The accepted value for the band gap of Cs3BAs2 is about 1.8 eV. SrB4O7 exhibits a band gap of 10.33 eV. WB is a metallic conductor, and has no band gap. CH6BF4N3 has a band gap of 6.42 eV.